BaSnS2 has a wider band gap (2.4 eV) than Cu2BaGeSe4 (1.88 eV). For BaSnO3, E_g = 3.1 eV. BaTeH2(OF2)2 exhibits a band gap of approximately 5.9 eV.